As measured, Pd2Mo3N (P4132, powder, cubic, 300 K) is found to have a bulk modulus of 333 GPa.

YRu4P12 (Im-3, powder) was studied experimentally, and its bulk modulus equals 183 GPa.

Mg0.49Fe0.483Ti0.027O (Fm-3m, rock salt (B1), high spin, 300 K) was studied experimentally, and its bulk modulus equals 160 GPa.

As measured, SrMnO3 (P63/mmc, 4-layer polytype, powder) is found to have a bulk modulus of 136 GPa.

CeNi (Cmcm, powder, 295 K) was studied experimentally, and its bulk modulus equals 25 GPa.

NaH (Fm-3m, powder) was studied experimentally, and its bulk modulus equals 19.4 GPa.

LiSc(GeO3)2 (P21/c) was studied experimentally, and its bulk modulus equals 85.6 GPa.

As measured, BiPO4 (P21/c, powder, monazite-type monoclinic (phase II), 300 K) is found to have a bulk modulus of 101 GPa.

As measured, CaCO3 (Pnma) is found to have a bulk modulus of 66.5 GPa.

TaN (P-6m2, powder) was studied experimentally, and its bulk modulus equals 351 GPa.

Ge0.98Ga0.02Te (R3m) was studied experimentally, and its bulk modulus equals 37.5 GPa.

Mg(OH)2 (P-3m1, powder, brucite (CdI2-type, trigonal), 300 K) was studied experimentally, and its bulk modulus equals 39.6 GPa.

V2AlC (P63/mmc, powder) was studied experimentally, and its bulk modulus equals 201 GPa.

Cu2OSeO3 (P213, cubic) was studied experimentally, and its bulk modulus equals 74.8 GPa.

MgAl2O4 (Fd-3m, cubic spinel) was studied experimentally, and its bulk modulus equals 194 GPa.

As measured, TaNbCr2O8 (P42/mnm) is found to have a bulk modulus of 175 GPa.